NaSn0.5Fe0.5S2 has a bandgap of around 1.5 eV. The accepted value for the bandgap of FePSe3 is about 1.3 eV.